Band gap
- Cs3Cu2I5: 3.8 eV
- DyOBr: 5.41 eV
- dysprosium oxide chloride (DyOCl): 5.72 eV
- dysprosium sesquioxide (Dy2O3): 5.0 eV